The bandgap is 0.6 eV for CeSbSe₂O, 0.16 eV for FeNiSb₆, 1.1 eV for K₃Sb (α) and 1.2 eV for RuSb₂Te.